Values from experiment

By experiment, one obtains for NpFe2 (Fd-3m, powder) a unit cell of a = 7.144 Å.
Measurements on TlSb4F13 (I4/m) yield a unit cell of a = 9.637 Å, c = 6.584 Å, 16.99 Å³ per atom.
Measurements on Bi5NO10 (P21/c, 210 K) yield a unit cell of 16.52 Å³ per atom.
By experiment, one obtains for DyTeAs (Pnma, 153 K) a unit cell of a = 7.495 Å, b = 4.025 Å, c = 9.829 Å, 24.71 Å³ per atom.
By experiment, one obtains for Ba0.831Sr0.169SO4 (Pnma, 300 K) a unit cell of a = 8.8 Å, b = 5.453 Å, c = 7.116 Å.
By experiment, one obtains for Mo2As3 (C2/m) a unit cell of b = 3.235 Å, c = 9.643 Å.
Measurements on Rb2Hg2PdBr8 (C2/m) yield a unit cell of 31.24 Å³ per atom.
By experiment, one obtains for CeIr3 (R-3m, rhombohedral PuNi3 type, hexagonal setting) a unit cell of a = 5.295 Å, c = 26.219 Å.
By experiment, one obtains for NaN3 (C2/m) a unit cell of a = 6.211 Å, b = 3.658 Å, c = 5.323 Å.
Measurements on C10H8BrN3O2 (P21/m, 250 K) yield a unit cell of 11.20 Å³ per atom.
By experiment, one obtains for Li6CoCl8 (Fm-3m, powder) a unit cell of a = 10.258 Å.
By experiment, one obtains for DyNiIn (P-62m, polycrystal) a unit cell of a = 7.448 Å, c = 3.781 Å.
Measurements on YClO (R-3m) yield a unit cell of a = 3.776 Å, c = 27.95 Å.
Measurements on K2FeF5 (Pnma, powder) yield a unit cell of a = 7.396 Å, b = 5.678 Å, c = 11.544 Å.
By experiment, one obtains for Zr0.8Cd0.2O2 (P42/nmc, nanostructure, 295 K) a unit cell of a = 3.604 Å.
Measurements on ThZn2 (P6/mmm) yield a unit cell of a = 4.497 Å, c = 3.718 Å, 21.71 Å³ per atom.
By experiment, one obtains for YFe0.5Cr0.5O3 (Pnma, 300 K) a unit cell of a = 5.556 Å, b = 7.573 Å, c = 5.267 Å.
Measurements on PTeCl9 (Ima2) yield a unit cell of a = 16.64 Å, b = 12.52 Å, c = 12.1 Å, 28.65 Å³ per atom.
Measurements on BaH2Cl2O7 (C2/c) yield a unit cell of 13.68 Å³ per atom.
Measurements on DyRh2Si2 (I4/mmm) yield a unit cell of a = 4.022 Å, c = 9.9 Å.
Measurements on Na9V14O35 (P2/c, powder, monoclinic layered eta bronze, 298 K) yield a unit cell of a = 15.199 Å, b = 5.033 Å, c = 20.774 Å.
By experiment, one obtains for C2H5O3N (P21, 293 K) a unit cell of 8.34 Å³ per atom.
By experiment, one obtains for Bi2Al4O9 (Pbam) a unit cell of a = 7.72 Å, b = 8.108 Å, c = 5.703 Å.
By experiment, one obtains for ZrCr2 (P63/mmc, powder) a unit cell of a = 5.114 Å, c = 8.29 Å.
Measurements on Ba2CdReO6 (I4/m, powder, 4 K) yield a unit cell of a = 5.869 Å, c = 8.326 Å.
Measurements on UIr (P21/c) yield a unit cell of b = 10.59 Å.
By experiment, one obtains for LuS (Fm-3m) a unit cell of a = 5.348 Å, 19.12 Å³ per atom.
By experiment, one obtains for GdB2Rh3 (P6/mmm, polycrystal) a unit cell of a = 5.408 Å, c = 3.118 Å.
Measurements on PdF2 (P42/mnm) yield a unit cell of a = 4.956 Å, c = 3.389 Å, 13.87 Å³ per atom.
By experiment, one obtains for Ho2TiAl3 (R-3m, powder, 295 K) a unit cell of a = 5.649 Å.
Measurements on ZnH13C5N2Cl3 (P21, 293 K) yield a unit cell of 11.21 Å³ per atom.
By experiment, one obtains for SnSe (Pnma, orthorhombic layered) a unit cell of a = 4.19 Å, b = 4.46 Å, c = 11.57 Å.